Laboratory data

formula & method & value [mol% Co2P] \\
\hline
Ni2P (P-62m, powder): Approximate greatest share of Ni that Co can replace in hexagonal Ni2P at 800 °C, beyond which the orthorhombic Co2P-type phase appears & experiment & 75 \\